Eg(BaHgSnS4) = 2.77 eV.

For NaSnAs, the gap is 0.65 eV.